## MnBiO3 (C2/c, powder): Approximate magnetoelastic change of the monoclinic angle beta of BiMnO3 on ferromagnetic ordering below about 100 K, proportional to the square of the ordered Mn moment (negative means beta decreases)
Experimental results
value: -0.06 degree

## TaTe2 (C2/m): Monoclinic angle beta of C2/m TaTe2 at about 12.5 GPa; it falls under compression from about 111 degrees at ambient pressure, a change of about -2.5 degrees
Experimental results
value: 108.5 degree